InBr
Gap: 2.13 eV

AgBr
Gap: 2.6 eV

CsPb2Br5
Gap: 3.4 eV

CsPbBrCl2
Gap: 2.88 eV

CsPbBr0.3Cl2.7
Gap: 2.86 eV

CsPbBr2.4Cl0.6
Gap: 2.41 eV

SbSBr
Gap: 2.22 eV

Rb2TeBr6
Gap: 2.19 eV

SrIBr
Gap: 5.7 eV

CsPb2Cl3.57Br1.43
Gap: 4.1 eV